Gap
- LaIrGe₃: 0 eV
- Ti0.77Ge0.23O2: 3.03 eV